The forbidden gap of AsRh is 0 eV, as it is metallic.

RhSe3 is known to have a forbidden gap of about 0.7 eV.

The accepted value for the forbidden gap of RhAs2 is 1.15 eV.

B4NdRh4 is a metal, with no forbidden gap.